composition, source, unit cell
Sn2SbS1.5Se0.5I3 (Cmcm), measured, "a = 4.284 Å, b = 14.084 Å, c = 16.627 Å"
SrMn2P2 (P-3m1), measured, "a = 4.168 Å, c = 7.132 Å"
NbAg2P2S8 (Pnma), measured, "a = 12.219 Å, b = 26.372 Å, c = 6.752 Å, 20.92 Å³ per atom"
"Sr2Fe3Se2O3 (Pbam, powder, 298 K)", measured, "a = 7.812 Å, b = 10.238 Å, c = 3.994 Å"
"C3H4O2 (P212121, 150 K)", measured, "a = 6.277 Å, b = 9.49 Å, c = 10.104 Å, 8.36 Å³ per atom"
SrNiO3 (P63/mmc), measured, "a = 5.355 Å, c = 4.86 Å"
"K2Sr(SeO4)2 (R-3m, powder, 298 K)", measured, "a = 5.685 Å, c = 21.105 Å"
"GaH16C6NO (P21, 153 K)", measured, 9.05 Å³ per atom
Co2B2O5 (P-1), measured, 9.73 Å³ per atom
ScAg (Pm-3m), measured, a = 3.412 Å
Ho6Mn23 (Fm-3m), measured, "a = 12.34 Å, 16.20 Å³ per atom"
"C2S2N2Cl (Pbca, 293 K)", measured, "a = 5.147 Å, b = 13.343 Å, c = 14.203 Å, 17.42 Å³ per atom"
"CoC2S2N2 (C2/m, 300 K)", measured, 16.72 Å³ per atom
Ta2Cd2O7 (Fd-3m), measured, "a = 10.38 Å, 12.71 Å³ per atom"
ZrCu4.05Ag0.95 (F-43m), measured, a = 6.96 Å
Ba3La2B4O12 (Pnma), measured, "a = 7.731 Å, b = 17.043 Å, c = 9.019 Å, 14.15 Å³ per atom"
NbSnNi2 (Fm-3m), measured, a = 6.16 Å
Sn4Au (Ccce), measured, "a = 6.547 Å, b = 11.757 Å, c = 6.496 Å"
AgIn2Se3Br (Fd-3m), measured, a = 11.346 Å
"Sn0.39In0.61Bi2Te4 (R-3m, GeAs2Te4 structure type, septuple layers, 300 K)", measured, "a = 4.387 Å, c = 41.195 Å"
"HC3SI2N (P21/c, 295 K)", measured, 22.12 Å³ per atom
UCo2Si2 (I4/mmm), measured, c = 9.637 Å
LaInNi5 (P63/mmc), measured, "a = 4.957 Å, c = 19.969 Å"
TaGe2 (P6222), measured, "a = 4.958 Å, c = 7.65 Å, 18.10 Å³ per atom"